The band gap of BaYSi4N7 is 4.9 eV.

For Xe, the band gap is 9.3 eV.

The band gap is 4.0 eV in Zn3WN4, against 3.65 eV in Gd3WO6Cl3.

WB is a metal (E_g = 0 eV).

Ba0.75Sr1.25ZnWO6 has a band gap of 3.58 eV.

For Cu2WO4, the band gap is 1.97 eV.

What is the band gap of W2C? It has none, as it is a metal.

Consider KGd(WO4)2, which has a band gap of around 4.3 eV.

For Be22W, the band gap is zero.